manganese chromite (MnCr2O4)
Band gap: 2.5 eV

CrPS4 (C2)
Band gap: 2.0 eV

chromium monoboride
Band gap: 0 eV

chromium(III) oxide chloride (CrOCl)
Band gap: 2.8 eV

Cr2Ge2Te6
Band gap: 0.6 eV

trichromium silicide (Cr3Si)
Band gap: 0 eV

chromium thiobromide
Band gap: 1.5 eV

silver chromite
Band gap: 1.68 eV

YCr6Ge6
Band gap: 0 eV

barium chromate(VI) (BaCrO4)
Band gap: 2.63 eV